The band gap of YCrB₄ (0.2 eV) is narrower than that of YH₃ (2.45 eV).

YPt₂B₂C is a metallic conductor, and has no band gap.

Y₅Ge₃ is metallic, so its band gap is 0 eV.

Cs₂LiYCl₆ is an insulator with a band gap of 7.5 eV.

Ir₂Y is a metal, with no band gap.